The valence and conduction bands of BaBiTe3 are separated by 0.26 eV. Take the forbidden gap of Cd0.99Be0.01Te to be approximately 1.53 eV. For Si2Sb2Te5, the forbidden gap is 0.62 eV. It takes 2.8 eV to lift an electron across the forbidden gap of BeTe.